RuPAs
Band gap: 0.8 eV

FeSi4P4
Band gap: 1.18 eV